What is the band gap of LaPd2B2C? It has none, as it is a metal. PdSn has a band gap of 0 eV. It is a metal. Consider PdPS, which has a band gap of approximately 1.4 eV. CePdAl3 is a metal (E_g = 0 eV). PdSe2 is characterized by a band gap of 0.4 eV. YPdBi exhibits a band gap of about 0.1 eV.